YN is a semiconductor with a bandgap of around 1.5 eV.

The bandgap of V3N is 0 eV, as it is metallic.

For Li0.8Zn0.2Ge1.8Ga0.2N3, the bandgap is around 3.54 eV.

With a bandgap of about 1.55 eV, Ca3N2 is a semiconductor.

The bandgap of MgSnN2 is 2.3 eV.

Li3N is a semiconductor with a bandgap of 2.2 eV.